composition & method & value [per H atom per V2O5 formula unit] \\
\hline
V2O5 (Pmmn, film, at 1550 nm): Approximate slope dn/dx of the refractive index at 1550 nm with hydrogen content x in HxV2O5, for x from 0 to 0.2 (H inserted electrochemically, not substituted for O); negative means the index falls as H is added & experiment & -0.93 \\